The band gap of InAs0.4Sb0.6 (0.1 eV) is narrower than that of Eu(CdSb)2 (0.52 eV).